Bi2Mo2O9 has a 3.1 eV band gap.

The conduction band of BaO lies 4.0 eV above its valence band.

The conduction band of GdBi2ClO4 lies around 2.34 eV above its valence band.

What is the band gap of KLaTiO4? It is about 4.09 eV.

CuAl0.5Ga0.5O2 is a semiconductor with a band gap of 2.84 eV.

ErV2BiO8 is characterized by a band gap of 2.63 eV.